The band gap of GeFe₂O₄ is around 2.3 eV. Consider Cu0.665Ga0.635Ge0.36S2, which has a band gap of approximately 2.28 eV.